Measured properties

formula, source, magnetic order
"ZrMnP (Pnma, orthorhombic TiNiSi-type)", measured, ferromagnetic